$E_g$(CuTaO₃) = 2.23 eV. For Cu₆PS₅Br, $E_g$ = 2.2 eV.